Bandgap
- SnS0.4Se1.6: 1.41 eV
- TaAgSe2O7: 3.55 eV